How wide is the band gap in NiS? It's approximately 0.15 eV. The band gap of Nd₄InSbS₉ is 2.12 eV. Rh₁₇S₁₅ has a band gap of 0 eV. It is a metal. The band gap in ZrS₃ amounts to 2.1 eV.